Measured properties

formula, source, value [GPa/GPa]
"NbN (P63/mmc, polycrystal, 99.5% dense): Pressure derivative of the shear modulus, dG/dP, of polycrystalline hexagonal ε-NbN at zero pressure, from a finite-strain fit of sound speeds to about 12 GPa (positive means stiffening; G0 = 200.5 GPa)", lab-measured, 1.67
"Hf (P63/mmc, 295 K): Pressure derivative dKs/dP of the adiabatic bulk modulus of hcp Hf at zero pressure and room temperature (Ks0 = 110.4 GPa), from sound speeds measured up to 10.4 GPa (positive = stiffens under pressure)", lab-measured, 3.7
"TiB2 (P6/mmm, 295 K): Pressure derivative dG/dP of the isotropic shear modulus, from sound speeds up to 13.9 GPa at room temperature with G0 = 259.8 GPa (positive: stiffens on compression)", lab-measured, 2.52
"Zr (P63/mmc): Hydrostatic pressure derivative dC33/dP of the adiabatic elastic constant C33 of hcp Zr, linear up to 4.7 kbar (positive = stiffens under compression)", lab-measured, 5.49